| Crystal | E_g (eV) |
|---|---|
| Tl₆SeI₄ | 1.86 |
| SnS1.74Se0.26 | 1.92 |